For Ba₂InSbSe₅, Eg = 1.92 eV. How wide is the band gap in La₂Co₂Se₂O₃? It's 1.4 eV.